magnesium telluride (MgTe)
Energy gap: 3.5 eV

Ga2Se0.6Te2.4
Energy gap: 1.2 eV

AgIn5Te8 (alloy)
Energy gap: 0.99 eV

Pb0.8Sn0.2Te
Energy gap: 0.2 eV

niobium ditelluride
Energy gap: 0 eV

copper aluminum telluride (CuAlTe2)
Energy gap: 2.06 eV

BiGaTeO6
Energy gap: 3.49 eV

CuTe2Br
Energy gap: 1.2 eV

dicerium tritelluride (Ce2Te3)
Energy gap: 1.2 eV

AuTh2
Energy gap: 0 eV